| Compound | Eg (eV) |
|---|---|
| LiBO2 | 7.56 |
| BiOBr0.125I0.875 | 1.75 |